What is the bandgap of Sm₂Ti₂S₂O₅? It is 2.0 eV.

The valence and conduction bands of BaV₂SeO₈ are separated by 2.13 eV.

Zn₄B₆O₁₂Se's bandgap is around 4.42 eV.

Consider Co0.6Zn0.4Fe2O4, which has a bandgap of about 1.32 eV.